| Compound | E_g (eV) |
|---|---|
| YbMnO₃ | 1.35 |
| YbNbO₄ | 4.9 |
| YbB₆ | 0.3 |
| YbSe | 1.35 |
| Yb | 0 |
| NaYbSe₂ | 1.9 |